Reported measurements

As measured, TiNiSn (F-43m, powder, half-Heusler) is found to have a unit cell of a = 5.931 Å.
GdInAg2 (Fm-3m) was studied experimentally, and its unit cell equals a = 6.965 Å, 21.12 Å³ per atom.